How wide is the band gap in BaNb₂P₂O₁₁? It's about 3.55 eV. LaIrP is a metallic conductor, and has no band gap. ZnSnP₂ (chalcopyrite) (E_g = 1.66 eV) is a semiconductor. The band gap of WP₂ is 0 eV, as it is metallic. FeP₄ is known to have a band gap of 0.32 eV. Li₃GaP₂ exhibits a band gap of approximately 2.18 eV.